Table 8. Band gap of some solids
Material	Eg (eV)
LaRh3	0
LaAl3Au	0
LaMgNi4	0
LaRh3B	0
La2CoIrO6	0.26
LaAuSb2	0